| Crystal | $E_g$ (eV) |
|---|---|
| Ir₃Lu | 0 |
| CeIrSn | 0 |
| Ir₄Lu₅Si₁₀ | 0 |
| Nb₃Ir | 0 |